| Material | Band gap (eV) |
|---|---|
| zinc(II) sulfide | 3.67 |
| Cd0.9716Zn0.0284Te | 1.53 |